{"formula": "MgTi0.99Sn0.01O3 (R-3)", "source": "experimental", "unit cell": "a = 5.05 Å, c = 13.9 Å"}
{"formula": "H5C5NCl2 (P21/m, 173 K)", "source": "experimental", "unit cell": "12.09 Å³ per atom"}
{"formula": "LaCo0.9Ni0.1O3 (R-3c, 295 K)", "source": "experimental", "unit cell": "a = 5.447 Å"}
{"formula": "Li3In2 (R-3m)", "source": "experimental", "unit cell": "a = 4.748 Å, c = 14.74 Å, 19.18 Å³ per atom"}
{"formula": "BaNd2CuO5 (P4/mbm)", "source": "experimental", "unit cell": "a = 6.703 Å, c = 5.819 Å, 14.52 Å³ per atom"}
{"formula": "Cu3SbSe4 (I-42m)", "source": "experimental", "unit cell": "a = 5.661 Å, c = 11.28 Å"}
{"formula": "AgSbO3 (R-3, powder)", "source": "experimental", "unit cell": "a = 5.327 Å"}
{"formula": "Li2CN2 (I4/mmm)", "source": "experimental", "unit cell": "a = 3.687 Å, c = 8.668 Å"}
{"formula": "Y2RhSi3 (P63/mmc, powder, AlB2-derived hexagonal)", "source": "experimental", "unit cell": "a = 8.131 Å, c = 7.893 Å"}
{"formula": "CsAgBr2 (Cmcm)", "source": "experimental", "unit cell": "a = 4.577 Å, b = 19.9 Å, c = 5.949 Å, 33.86 Å³ per atom"}
{"formula": "GdMnSi (P4/nmm, polycrystal)", "source": "experimental", "unit cell": "a = 4.016 Å, c = 7.16 Å"}
{"formula": "Sr4CN4 (Pnma, 150 K)", "source": "experimental", "unit cell": "a = 12.293 Å, b = 3.826 Å, c = 14.329 Å, 18.72 Å³ per atom"}